Nb₅Sb₄ is metallic, so its energy gap is 0 eV.

The energy gap of LiNb0.3Ta0.7O3 is about 4.09 eV.

PbFe0.5Nb0.5O3's energy gap is 2.67 eV.

NbO₂F has an energy gap of approximately 3.2 eV.